Ho3GaS6
Forbidden gap: 3.03 eV

thallium gallium sulfide
Forbidden gap: 2.45 eV